Ga1.8In0.2O3
Band gap: 4.36 eV

Sr₂InO₃CuS
Band gap: 2.29 eV

HgIn₂S₄
Band gap: 2.0 eV

In₂Mo₆Te₆
Band gap: 0 eV